Table 1. Energy gap of some solids
Material	$E_g$ (eV)
Ag8GeTe6	0.43
AgAs2La	0
AgTe	0.73
silver indium selenide (AgInSe2)	1.23
silver antimony sulfide (AgSbS2)	1.72
silver chromium diselenide (AgCrSe2)	0.5
elemental silver	0
AgBi3S5	0.6
Cd2GaAgS4	2.28
disilver fluoride (Ag2F)	0